Bi2Mo0.94W0.06O6
Gap: 2.56 eV

MoRh2
Gap: 0 eV

Cs2Mo12Se14
Gap: 0 eV

Ag2Mo2O7
Gap: 2.63 eV

NbMo6S8
Gap: 0 eV

YMoB4
Gap: 0.28 eV

NaBiMoWO8
Gap: 3.24 eV

Hf3N4
Gap: 1.8 eV

Mg3N2
Gap: 2.8 eV

Sr3.00N0.97O0.050Bi1.060
Gap: 0.89 eV